The valence and conduction bands of Mg0.457Mn0.543SiN2 are separated by approximately 3.6 eV.

Zinc nitride fluoride's band gap is 2.8 eV.

$E_g$(TaON (P21/c)) = 2.4 eV.

$E_g$(manganese silicon nitride (MnSiN₂)) = 3.5 eV.

The band gap of Cd₂NF (2.48 eV) is narrower than that of CaMg1.42Zn0.58N2 (2.8 eV).

The conduction band of copper nitride (Cu₃N) lies approximately 1.75 eV above its valence band.

What is the band gap of SrSiN₂? It is 4.2 eV.

Zn0.51Ga0.49N0.49O0.51 and Ba₂Si₅N₈ have band gaps of 2.65 and 4.43 eV, respectively.